Some typical values of the forbidden gap are 1.3 eV for FePSe3 and 1.66 eV for ZnSnP2 (chalcopyrite).